Energy gap
- AlOs: 0 eV
- trinickel aluminide: 0 eV
- Al₂O₃ (sapphire): 9.0 eV
- CePdAl₃: 0 eV
- aluminium sulphide: 4.1 eV
- Mo₂Ti₂AlC₃: 0 eV
- AuAl: 0 eV
- ThAl₃: 0 eV
- lithium aluminide (LiAl): 0 eV
- Tb₂Al₃Si₂: 0 eV